Laboratory data

- CsEr2Cu3Se5 (Cmcm): unit cell (experimental) a = 4.1 Å, b = 14.67 Å, c = 17.23 Å, 23.6 Å³ per atom
- CeSi2Ni2 (I4/mmm): unit cell (experimental) a = 4.03 Å, c = 9.56 Å, 15.5 Å³ per atom
- BaIF (P4/nmm): unit cell (experimental) a = 4.65 Å
- SmH14C2S3NO14 (P-1, 296 K): unit cell (experimental) 10.8 Å³ per atom